Ni (Fm-3m): Slope da/dx of the room-temperature cubic lattice constant of fcc Ni with the atomic fraction x of substitutional Al (Vegard coefficient, a = 3.524 A + slope * x); positive means that Al expands the lattice by measurement -> value 0.179 A per unit atomic fraction of Al